The band gap is 8.7 eV for Mg₂SiO₄ and 0 eV for Fe₅SiB₂.